Au0.5Pt0.5
Band gap: 0 eV

CaAu5
Band gap: 0 eV

Au
Band gap: 0 eV

PrAu2Si2
Band gap: 0 eV

Mn2Au
Band gap: 0 eV

Cs2Au2Br6
Band gap: 1.6 eV